Values from experiment

compound, source, value [1e-6 per bar]
GaS (P63/mmc): Relative pressure coefficient (1/ν)(dν/dP) of the 292 cm-1 E1g in-plane Raman mode of bulk GaS under hydrostatic pressure (not biaxial strain); positive means stiffening on compression, lab-measured, 2.2